Ba3In2Cu2S2O5 ($E_g$ = 1.77 eV) is a semiconductor.

What is the gap of Ba2BiInSe5? It is approximately 1.4 eV.

BaFe2Se3 has a 0.25 eV gap.

BaZr0.5Sn0.5O3 exhibits a gap of approximately 4.2 eV.